{"formula": "Mn2SiO4 (Pnma, 295 K)", "source": "measured", "elastic constant C22 [GPa]": 201}